The accepted value for the forbidden gap of calcium monosulfide (CaS) is 4.4 eV.

What is the forbidden gap of Sr3GeOS4? It is 4.1 eV.

Consider RbZnAgS2, which has a forbidden gap of 2.05 eV.

Copper tantalum sulfide is a semiconductor whose forbidden gap is approximately 2.75 eV.

CoNb3S6 is a metallic conductor, and has no forbidden gap.

Li2In2GeS6 is a wide-gap material with a forbidden gap of approximately 3.45 eV.

CdGaInS4 possesses a forbidden gap of 2.58 eV.

Er3GaS6 possesses a forbidden gap of approximately 3.08 eV.

Another example is MgDy2S4, with a forbidden gap of 2.38 eV.

What is the forbidden gap of mercury thioindate (HgIn2S4)? It is 2.0 eV.